For SnS1.2Se0.8, $E_g$ = 1.71 eV. How wide is the band gap in SnZrSe3? It's 1.07 eV. For indium(II) selenide, the band gap is 1.25 eV. For KHgSbSe3, the band gap is 1.85 eV.